{"formula": "CeAlSi0.3Ge0.7 (I41md)", "source": "measured", "unit cell": "a = 4.272 Å, c = 14.659 Å"}
{"formula": "C20H20AsF6O4S12 (P-1, 293 K)", "source": "measured", "unit cell": "a = 5.752 Å, b = 9.428 Å, c = 15.874 Å"}
{"formula": "HC2NCl (P21/c, 294 K)", "source": "measured", "unit cell": "14.54 Å³ per atom"}
{"formula": "BaGa4Se7 (Pc)", "source": "measured", "unit cell": "a = 7.625 Å, b = 6.511 Å, c = 14.702 Å"}
{"formula": "Ni3Ag2P3HO12 (Ima2, 296 K)", "source": "measured", "unit cell": "a = 12.923 Å, b = 6.568 Å, c = 10.663 Å, 10.77 Å³ per atom"}
{"formula": "ZnF2 (P42/mnm, 296 K)", "source": "measured", "unit cell": "a = 4.703 Å, c = 3.134 Å"}
{"formula": "CaC2 (C2/m, powder)", "source": "measured", "unit cell": "a = 7.226 Å, b = 3.853 Å, c = 7.376 Å"}
{"formula": "ErInPt (P-62m)", "source": "measured", "unit cell": "a = 7.569 Å, c = 3.79 Å, 20.89 Å³ per atom"}
{"formula": "HfCr2 (P63/mmc, polycrystal)", "source": "measured", "unit cell": "a = 5.056 Å, c = 8.21 Å"}
{"formula": "NaMo2P3O13 (P21/c)", "source": "measured", "unit cell": "12.98 Å³ per atom"}
{"formula": "K5SnAs3 (P21/c, 293 K)", "source": "measured", "unit cell": "b = 8.299 Å"}
{"formula": "Li2GeTeO6 (R3)", "source": "measured", "unit cell": "a = 5.008 Å, c = 14.342 Å"}
{"formula": "C10H8Cl2O3 (Cc, 294 K)", "source": "measured", "unit cell": "11.42 Å³ per atom"}
{"formula": "ZnGeN2 (Pna21, powder)", "source": "measured", "unit cell": "a = 5.45 Å"}
{"formula": "RbCdZrF7 (Cmcm)", "source": "measured", "unit cell": "c = 8.42 Å"}
{"formula": "MnSbPt (F-43m, powder, 295 K)", "source": "measured", "unit cell": "a = 6.221 Å"}
{"formula": "Fe2.82Al0.07O4 (Fd-3m)", "source": "measured", "unit cell": "a = 8.388 Å"}
{"formula": "HoSO4F (Pnma, powder)", "source": "measured", "unit cell": "a = 8.312 Å, b = 6.923 Å, c = 6.377 Å"}
{"formula": "K2LiAlF6 (R-3m)", "source": "measured", "unit cell": "c = 27.576 Å"}
{"formula": "Y0.9Er0.1Fe2 (Fd-3m, 295 K)", "source": "measured", "unit cell": "a = 7.349 Å"}
{"formula": "YHg3 (P63/mmc, powder, Mg3Cd type, hexagonal)", "source": "measured", "unit cell": "a = 6.544 Å, c = 4.873 Å"}
{"formula": "Fe (Im-3m)", "source": "measured", "unit cell": "a = 2.867 Å, 11.78 Å³ per atom"}
{"formula": "Cs3TaI8O24 (P31c, 293 K)", "source": "measured", "unit cell": "a = 8.077 Å, c = 23.426 Å, 18.38 Å³ per atom"}
{"formula": "Sr5P3ClO12 (P63/m)", "source": "measured", "unit cell": "a = 9.859 Å, c = 7.206 Å, 14.44 Å³ per atom"}
{"formula": "BaPb2C2O6F2 (R-3m, 293 K)", "source": "measured", "unit cell": "a = 5.186 Å, c = 23.488 Å, 14.03 Å³ per atom"}
{"formula": "Ba2CaWN4 (Fddd, 293 K)", "source": "measured", "unit cell": "a = 10.873 Å, b = 11.993 Å, c = 17.937 Å, 18.27 Å³ per atom"}
{"formula": "Rb2TaCuSe4 (Fddd)", "source": "measured", "unit cell": "a = 5.782 Å"}
{"formula": "ZnS0.8Se0.2 (F-43m)", "source": "measured", "unit cell": "a = 5.473 Å"}
{"formula": "Ba2CoWO6 (Fm-3m)", "source": "measured", "unit cell": "a = 8.103 Å, 13.30 Å³ per atom"}
{"formula": "La3Sn4 (Cmcm)", "source": "measured", "unit cell": "a = 4.514 Å, b = 11.904 Å, c = 15.838 Å"}
{"formula": "LiPr2IrO6 (P21/c)", "source": "measured", "unit cell": "a = 5.459 Å, b = 5.722 Å"}
{"formula": "C8H8AgN3O3 (P-1, 293 K)", "source": "measured", "unit cell": "10.18 Å³ per atom"}